How wide is the bandgap in Mg3Sb1.1Bi0.9? It's 0.24 eV. What is the bandgap of MgB2? It has none, as it is a metal.